Table 6. Energy gap of some solids
Material	E_g (eV)
BiOI	1.79
Bi2O2(OH)(NO3)	3.24
Ca2Nb2O7	4.3
Bi2Ga4O9	2.75
Ba2CaWO6	3.6
LiTa3(Bi2O7)2	3.5